It takes 5.1 eV to lift an electron across the band gap of YTaO₄.

Y₃Ir has a band gap of 0 eV. It is a metal.

Consider LaS₃Y, which has a band gap of 2.0 eV.

Consider Y₄Si₃S₁₂, which has a band gap of approximately 2.5 eV.

The band gap of YPd₂Si₂ is 0 eV, as it is metallic.

YN is a semiconductor with a band gap of around 1.5 eV.